Experimental results

compound & method & value [% of Co atoms] \\
\hline
CoSi2 (Fm-3m, film): Solubility limit of Pd on the Co site of CoSi2: the largest share of Co atoms that could be replaced by substitutional Pd in an epitaxial film, after Pd implantation at 450 °C and rapid thermal annealing. More Pd precipitates as PdSi & experiment & 2 \\